Cu2ZnSn0.1Ge0.9S4 is known to have a bandgap of approximately 2.2 eV.

Ba4Ge3S9Cl2 is characterized by a bandgap of approximately 2.91 eV.

CdSnSBr2 possesses a bandgap of around 2.72 eV.

Gadolinium fluorosulfide is known to have a bandgap of around 2.53 eV.